For PrSi, the band gap is zero.

With a band gap of 2.0 eV, PrO2 is a semiconductor.

What is the band gap of Pr4Se3O4? It is approximately 1.87 eV.

Eg(CsZnPrTe3) = 2.12 eV.